Reported measurements

| composition | positron lifetime [ps], experimental |
|---|---|
| Bi (R-3m, from the mean of published values) | 236 |